NaSb
Band gap: 0.82 eV

NaSb3F10
Band gap: 5.0 eV

NaBi(WO4)2
Band gap: 3.47 eV

Na8Si46
Band gap: 0 eV

Na4SnS4
Band gap: 3.25 eV

NaNbO3
Band gap: 3.4 eV